The valence and conduction bands of AgFeSe2 are separated by 0.23 eV. FeCo has no bandgap: it is a metal. Another example is Y3Fe5O12, with a bandgap of around 2.8 eV. For HoFe0.5Cr0.5O3, the bandgap is 1.94 eV.